The gap is 0 eV for MoN, 3.8 eV for C8H6Cl2N2, 1.3 eV for CuNbN2, 1.88 eV for Ca5Sb2(NH)2, 4.0 eV for AgCNO, 6.18 eV for CH4N2O, 3.5 eV for MnSiN2, 2.78 eV for Zn0.24Ga0.76N0.76O0.24, 4.0 eV for Zn3WN4 and 2.73 eV for C22H22N2O2S2.